Barium magnesium fluoride (BaMgF4) is an insulator. Its band gap is 9.5 eV. With a band gap of 3.39 eV, Nb3O7F is a wide-gap material. Another example is cadmium fluoride (CdF2), with a band gap of 8.0 eV. Zinc nitride fluoride (Zn2NF) is characterized by a band gap of approximately 2.8 eV. The band gap in nickel(II) fluoride (NiF2) amounts to approximately 9.0 eV. The valence and conduction bands of Pb2Ti4O9F2 are separated by 3.0 eV. The band gap in rubidium calcium trifluoride (RbCaF3) amounts to about 10.9 eV. For niobium dioxide fluoride, E_g = 3.2 eV. The band gap of gadolinium fluorosulfide (GdSF) is approximately 2.53 eV. How wide is the band gap in aluminium fluoride (AlF3)? It's 11.0 eV.